Band-gap energy
- AgF2: 2.2 eV
- Cu0.8Ag0.2In5S8: 1.34 eV
- Ag2BaSiSe4: 1.83 eV
- AgBr0.75I0.25: 2.45 eV
- Li0.5Ag0.5GaSe2: 2.2 eV
- Pb10Ag3Sb11S28: 1.39 eV